Experimental results

## WSe2 (P63/mmc, nanostructure, 1 layer): Shift of the A exciton energy of monolayer WSe2 per 1% of in-plane biaxial strain of the substrate, tensile positive (uncertainty 3 meV/%). Measured in compression down to about -1.2%, where the exciton moves up in energy, with the purely thermal shift subtracted
Experimental results
value: -120 meV/%

## ZrSe3 (P21/m, film, quasi-1D layered trichalcogenide, 300 K): shift rate of exciton-related peak PA1 (V1-C2 at Gamma) with uniaxial strain along b, tensile positive
Experimental results
value: 93 meV/%